Ba3Sc2Ag2Se2O5
Gap: 2.58 eV

CeScO3
Gap: 2.91 eV

Al2Sc
Gap: 0 eV

Ba3Sc2Cu2S2O5
Gap: 3.27 eV

ScPO4
Gap: 7.2 eV

Sc
Gap: 0 eV